Cu6Si6O24H12 has a band gap of 3.8 eV.

DyMn2O5 is a semiconductor. Its band gap is 1.78 eV.

Take the band gap of yttria to be about 5.6 eV.

Cadmium gallium oxide (CdGa2O4) (Eg = 3.5 eV) is a wide-gap material.

La3GaS5O has a wider band gap (2.3 eV) than Ba3In2Cu2S2O5 (1.77 eV).